ErAl2 (Fd-3m) by measurement -> Curie temperature 14 K
PrAlGe (I41md, by magnetic measurements, on a single crystal) by measurement -> Curie temperature 16 K
MnPt3 (Pm-3m, roughly, on a bulk sample) by measurement -> Curie temperature 390 K
GdTiO3 (Pnma, on a bulk sample) by measurement -> Curie temperature 32 K
GdMg (Pm-3m, roughly) by measurement -> Curie temperature 110 K
U3Fe2Ge7 (Cmmm, on a single crystal) by measurement -> Curie temperature 62 K
Al2Ho3 (P42/mnm) by measurement -> Curie temperature 40 K
ErPd3S4 (Pm-3n, from the specific heat, on a polycrystal) by measurement -> Curie temperature 0.65 K
MnFe2Si (Fm-3m, from the magnetic susceptibility, on a polycrystal) by measurement -> Curie temperature 220 K
NdFe4P12 (Im-3, of the Nd moments, for Nd) by measurement -> Curie temperature 1.9 K
Co2FeGa (Fm-3m) by measurement -> Curie temperature 1093 K
GaMo4Se8 (R3m, in a field of 500 Oe, from the magnetisation, on a polycrystal) by measurement -> Curie temperature 27.5 K
Co2CrGa (Fm-3m, by differential scanning calorimetry, on a quenched specimen) by measurement -> Curie temperature 495 K
LaFe4As12 (Im-3) by measurement -> Curie temperature 5.2 K
CaMn4Cu3O12 (Im-3, by magnetisation, on a polycrystal) by measurement -> Curie temperature 355 K
TbNi4Si (Cmmm, roughly, of the Tb moments, from magnetic measurements, for Tb) by measurement -> Curie temperature 37 K
Na(FeSb3)4 (Im-3, roughly, by magnetisation measurements, on a polycrystal) by measurement -> Curie temperature 85 K
MnCoP (Pnma, from magnetisation against temperature, on a polycrystal) by measurement -> Curie temperature 578 K
CeNiSb2 (P4/nmm, of the Ce moments, for Ce) by measurement -> Curie temperature 6 K
Y3Fe5O12 (Ia-3d, on a single crystal) by measurement -> Curie temperature 559 K
ErInPd (P-62m, by magnetisation measurements) by measurement -> Curie temperature 12.3 K
LaCo5 (P6/mmm) by measurement -> Curie temperature 840 K
TiCo2Sn (Fm-3m, by SQUID magnetometry, on a polycrystal) by measurement -> Curie temperature 355 K
CaCu3O12Sn4 (Im-3) by measurement -> Curie temperature 10 K